| Material | Band gap (eV) |
|---|---|
| Eu3Ag2Ge2Se8 | 2.0 |
| AgIn5Se8 | 1.1 |
| AlSnBO4 | 3.73 |
| Al0.44In0.56P | 2.33 |
| Ta4AlC3 | 0 |
| CeCuAl3 | 0 |
| gadolinium aluminium borate (GdAl3(BO3)4) | 7.08 |
| Cu4Al3 | 0 |
| YbCuAl | 0 |
| Al2Mg3 | 0 |